Mg(ScS2)2's bandgap is 3.0 eV. The valence and conduction bands of Pb9As4S15 are separated by 1.6 eV.